Reported measurements

Q: What unit cell has been measured for V2P2PbO10 (P21/c)?
A: 12.56 Å³ per atom.

Q: What unit cell has been measured for Sm2Be2SiO7 (P-421m, powder, 295 K)?
A: c = 4.822 Å.

Task: give the experimental result for LaAg (Pm-3m).
Answer: unit cell a = 3.76 Å, 26.58 Å³ per atom

Q: What unit cell has been measured for Ag2BrNO3 (Pnma)?
A: a = 6.846 Å, b = 5.132 Å, c = 12.823 Å, 16.09 Å³ per atom.

Q: What unit cell has been measured for Ca3PCl3 (Pm-3m)?
A: a = 5.683 Å, 26.22 Å³ per atom.

Q: What unit cell has been measured for Y (P63/mmc)?
A: a = 3.663 Å, c = 5.815 Å, 33.79 Å³ per atom.

Task: give the experimental result for C8H2F3NS (P-1, 93 K).
Answer: unit cell 11.86 Å³ per atom

Q: What unit cell has been measured for PH7N2O3 (P21/c, 173 K)?
A: 8.53 Å³ per atom.